For calcium pyroniobate (Ca2Nb2O7), the band gap is about 4.3 eV.

NbAgSe2O7 has a band gap of around 3.12 eV.